Laboratory data

Q: What highest zone-centre phonon has been measured for YCBr (C2/m)?
A: 1593 cm⁻¹.

Q: What highest zone-centre phonon has been measured for FeH2SO5 (C2/c, powder, 295 K)?
A: 3368 cm⁻¹.

Task: give the experimental result for CuWO4 (P-1).
Answer: highest zone-centre phonon 906 cm⁻¹

Q: What highest zone-centre phonon has been measured for WS2 (P63/mmc, at 300 K, by infrared reflectance, on a pressed pellet)?
A: 438 cm⁻¹.

Q: What highest zone-centre phonon has been measured for CuCrO2 (R-3m, film, rhombohedral delafossite, 300 K)?
A: 733 cm⁻¹.

Q: What highest zone-centre phonon has been measured for K2PtCl4 (P4/mmm, powder)?
A: 333 cm⁻¹.

Q: What highest zone-centre phonon has been measured for LiInS2 (Pna21)?
A: 400.4 cm⁻¹.

Q: What highest zone-centre phonon has been measured for Ca2NaIO6 (P21/c, powder)?
A: 717 cm⁻¹.

Task: give the experimental result for CaSi2 (R-3m, powder, layered Zintl phase).
Answer: highest zone-centre phonon 415 cm⁻¹

Task: give the experimental result for Zn(CN)2 (Pn-3m, powder, cubic, doubly interpenetrating diamondoid).
Answer: highest zone-centre phonon 2218 cm⁻¹

Q: What highest zone-centre phonon has been measured for Pr2MgSnO6 (P21/c, polycrystal, 295 K)?
A: 660.1 cm⁻¹.

Q: What highest zone-centre phonon has been measured for Cs2O2 (Immm, by Raman scattering)?
A: 742 cm⁻¹.

Task: give the experimental result for NiO (R-3m, 295 K).
Answer: highest zone-centre phonon 398.6 cm⁻¹

Q: What highest zone-centre phonon has been measured for NaO2 (Pnnm)?
A: 1163 cm⁻¹.

Task: give the experimental result for K2IrBr6 (Fm-3m, 295 K).
Answer: highest zone-centre phonon 233 cm⁻¹

Q: What highest zone-centre phonon has been measured for Ga2S3 (Cc, powder)?
A: 411 cm⁻¹.

Q: What highest zone-centre phonon has been measured for NaV2O5 (Pmmn, alpha' high-temperature orthorhombic, 300 K)?
A: 970 cm⁻¹.

Q: What highest zone-centre phonon has been measured for MnMoO4 (C2/m, powder)?
A: 944 cm⁻¹.

Task: give the experimental result for YbVO4 (I41/a).
Answer: highest zone-centre phonon 823 cm⁻¹

Q: What highest zone-centre phonon has been measured for Na0.95Li0.05Al0.91Fe0.07Mn0.02AsO4.27H0.27F0.73 (C2/c)?
A: 913 cm⁻¹.

Task: give the experimental result for Bi1.09Sb0.91Se2Te (R3m).
Answer: highest zone-centre phonon 180 cm⁻¹

Q: What highest zone-centre phonon has been measured for C (P63/mmc, hexagonal graphite)?
A: 1588 cm⁻¹.

Task: give the experimental result for K2NaAlF6 (Fm-3m).
Answer: highest zone-centre phonon 590 cm⁻¹

Q: What highest zone-centre phonon has been measured for NaF (Fm-3m)?
A: 250.5 cm⁻¹.